Ga1.04In0.96P2 possesses a bandgap of approximately 1.9 eV.

Zn3GaInS6 has a wider bandgap (3.26 eV) than In0.821Ga0.179As (0.54 eV).

Sr2GaO3CuS is a semiconductor with a bandgap of around 2.43 eV.

UNiGa is metallic, so its bandgap is 0 eV.

Ga2Te3 has a 1.1 eV bandgap.